Values from experiment

[measured] Pt (Fm-3m, polycrystal, 293 K): linear thermal expansion coefficient = 8.9 10⁻⁶/K
[measured] Mo0.117V0.883 (Im-3m, 293 to 1073 K): linear thermal expansion coefficient = 9.4 10⁻⁶/K